The energy gap of BiCuSeO (0.8 eV) is narrower than that of GeS0.79Se0.21 (1.49 eV).

Going from HfS1.6Se0.4 to Cu3NbS3.4Se0.6, the energy gap rises from 1.73 eV to 2.44 eV.

What is the energy gap of CuCd2InSe4? It is 1.05 eV.

EuCdGeSe4 possesses an energy gap of 2.25 eV.

The energy gap of Hg2GeSe4 (1.17 eV) is narrower than that of Ba(CuSe)2 (1.63 eV).

For nickel phosphorus triselenide (NiPSe3), the energy gap is 1.2 eV.

YMo6Se8 has an energy gap of 0 eV. It is a metal.